Some typical values of the band gap are 1.54 eV for Li₂CuMo₂O₈, 6.6 eV for Lu₂SiO₅, 2.0 eV for CuNbO₃ (monoclinic), 3.8 eV for BaTi(PO₄)₂, 3.52 eV for Ba₂ZnTeO₆ and 2.2 eV for Sr₃Fe₂Cl₂O₅.